The band gap of Ca6Sb0.94Bi1.06N2 is approximately 1.1 eV. Pb5Sb8S17 has a band gap of 1.5 eV.